ThB is a metal, with no band gap.

UB₂C is a metal (E_g = 0 eV).

YMoB₄ is a narrow-gap material. Its band gap is 0.28 eV.

For dinickel boride (Ni₂B), the band gap is zero.

B₄Rh₄Th is a metal, with no band gap.

The accepted value for the band gap of BN (hexagonal) is 5.96 eV.